The bandgap is 0.32 eV for Y4Ti(SeO)4, 0.84 eV for KBiSe2 (alloy), 3.9 eV for copper selenite, 2.66 eV for Zn0.97Cd0.03Se, 1.01 eV for Cu1.95Zn1.1Sn0.96Se4 and 0.86 eV for SnS0.1Se0.9.